- K2FeCu(CN)6 (P-1, powder): Electrode potential for taking potassium out of triclinic K2Cu[Fe(CN)6] (making K vacancies, with Fe2+ oxidised to Fe3+), against the standard hydrogen electrode in aqueous 0.5 M K2SO4; more positive means K is harder to remove. It is read halfway through charging (about 0.5 K removed per formula) on a flat two-phase plateau that ends at vacancy-ordered orthorhombic KCu[Fe(CN)6], so it is an average over removing one K per formula, not the value for an isolated vacancy: value (measured) 0.949 V vs SHE